Table 3. Band gap of some solids
Material	E_g (eV)
ScBr3	3.5
CdSc2S4	2.3
ScNb(PbO3)2	3.2
PtSc	0
Ba2SrSc2Cu2S2O5	3.12
ScPdSi	0